For Nb3Te, the energy gap is zero. NiNb2O6 is a semiconductor whose energy gap is approximately 2.2 eV. Zr0.75Nb0.25B2 is a metallic conductor, and has no energy gap. LiNb0.3Ta0.7O3 is a wide-gap material. Its energy gap is 4.09 eV. With an energy gap of around 0.13 eV, GaNb4S8 is a narrow-gap material. The conduction band of Ba2YNbO6 lies 3.8 eV above its valence band.